K2SbF2Cl3
Bandgap: 4.01 eV

TlSbP2Se6
Bandgap: 1.68 eV

LaSbSe2O
Bandgap: 1.0 eV

Ce4Sb3
Bandgap: 0 eV